The forbidden gap in InGaZnO4 amounts to 3.5 eV.

Consider Ba2YGaTe5, which has a forbidden gap of 1.08 eV.

YGa2 is metallic, so its forbidden gap is 0 eV.

For Ga2O3 (β), the forbidden gap is approximately 4.85 eV.

For Ga2SeTe2, the forbidden gap is approximately 1.27 eV.

With a forbidden gap of 2.5 eV, MnGa2Se4 is a semiconductor.